Al2CdSe4 is a semiconductor. Its bandgap is 2.95 eV.

The valence and conduction bands of titanium diselenide (TiSe2) are separated by 0.08 eV.